| Material | Eg (eV) |
|---|---|
| Cs2BiAgCl6 | 2.77 |
| CsHfCuSe3 | 1.2 |